Measured properties

## Sr3MnN3 (P63/m)
Experimental results
unit cell: c = 5.298 Å

## FeV2O4 (Fd-3m, powder)
Experimental results
unit cell: a = 8.445 Å

## LiVO3 (C2/c, powder)
Experimental results
unit cell: a = 10.155 Å, b = 8.421 Å, c = 5.881 Å

## P2H15C4N2O6 (P-1, 298 K)
Experimental results
unit cell: 7.98 Å³ per atom

## KEr(MoO4)2 (Pbcn, orthorhombic layered, Pbcn setting, 100 K)
Experimental results
unit cell: a = 5.06 Å, b = 18.197 Å, c = 7.892 Å

## ZnTe (F-43m, powder)
Experimental results
unit cell: a = 6.101 Å

## Er2BiO2 (I4/mmm, powder)
Experimental results
unit cell: c = 13.15 Å

## YNbO4 (C2/c)
Experimental results
unit cell: 12.36 Å³ per atom

## MgH8C2S2N2O4 (P21/c)
Experimental results
unit cell: 12.83 Å³ per atom

## Ca (Fm-3m, 298 K)
Experimental results
unit cell: a = 5.601 Å, 43.93 Å³ per atom

## CdSe0.6S0.4 (P63mc)
Experimental results
unit cell: a = 4.231 Å

## Li2BaGe (Pmmn, 295 K)
Experimental results
unit cell: a = 6.766 Å, b = 4.714 Å, c = 6.304 Å

## Ba2U(PO5)2 (P-1, 293 K)
Experimental results
unit cell: a = 6.774 Å, b = 8.634 Å, c = 9.03 Å

## LiCo0.9Ni0.1PO4 (Pnma, olivine, Pnma setting)
Experimental results
unit cell: a = 10.212 Å, b = 5.925 Å, c = 4.713 Å

## Cs4Ti3S14 (C2/c, 153 K)
Experimental results
unit cell: 26.74 Å³ per atom

## NaP2H5O8 (P21/c)
Experimental results
unit cell: 10.69 Å³ per atom

## KRh2As2 (I4/mmm)
Experimental results
unit cell: c = 13.267 Å

## ZrAl0.22Si0.78 (Cmcm)
Experimental results
unit cell: a = 3.782 Å, b = 10.016 Å, c = 3.78 Å

## LiCo0.9Ni0.1PO4 (Pnma, olivine, Pnma setting)
Experimental results
unit cell: a = 10.23 Å, b = 5.934 Å, c = 4.715 Å

## Cs2TiAg2S4 (P42/mcm, 153 K)
Experimental results
unit cell: a = 6.024 Å, c = 13.566 Å, 27.35 Å³ per atom

## Ba2RuO4 (I4/mmm, powder)
Experimental results
unit cell: a = 3.99 Å, c = 13.43 Å

## ScMn6Ge6 (P6/mmm)
Experimental results
unit cell: a = 5.177 Å, c = 8.084 Å

## Te4WCl6 (C2/c)
Experimental results
unit cell: 29.82 Å³ per atom

## SmMnSi (P4/nmm, powder)
Experimental results
unit cell: c = 7.201 Å